In the laboratory, Li3In2 (R-3m) shows a unit cell of a = 4.74 Å, c = 14.7 Å.

According to lab measurements, H8PdC3BrN (P21/c, 120 K) has a unit cell of 11.09 Å³ per atom.

According to lab measurements, InBr3 (C2/m) has a unit cell of a = 6.646 Å, b = 11.641 Å, c = 6.633 Å.

In the laboratory, Bi2IBrO2 (P4/nmm) shows a unit cell of a = 3.961 Å, c = 8.825 Å.

According to lab measurements, Al3Co0.55Cu1.45 (P-3m1) has a unit cell of a = 4.112 Å, c = 4.958 Å.

In the laboratory, C7H7N3O2S (P-1, 294 K) shows a unit cell of 11.12 Å³ per atom.

In the laboratory, Sr2MoO4 (I4/mmm, powder) shows a unit cell of a = 3.918 Å, c = 12.854 Å.

According to lab measurements, C5H4N3 (P21, 296 K) has a unit cell of 9.85 Å³ per atom.